The band gap in yttrium oxysulfide (Y₂O₂S) amounts to approximately 4.7 eV. CaCe₂S₄'s band gap is 2.15 eV. Y₃GaS₆ has a 2.88 eV band gap. The band gap is 1.8 eV in thallium vanadium sulfide, against 1.71 eV in SnS1.2Se0.8. The band gap of BaCu₂S₂ is 2.3 eV. Titanium trisulphide possesses a band gap of about 1.07 eV. Cs₂Ag₂SnS₄ possesses a band gap of around 2.72 eV. GeS0.79Se0.21 and Sm₂Mn₃Sb₄S₁₂ have band gaps of 1.49 and 1.5 eV, respectively.